$E_g$(scandium oxide (Sc2O3)) = 6.0 eV.

Ti0.9688V0.0312O2 is a wide-gap material. Its band gap is 3.22 eV.

The band gap in SnPbO3 amounts to about 2.8 eV.

Vanadium dioxide (VO2) ($E_g$ = 0.65 eV) is a semiconductor.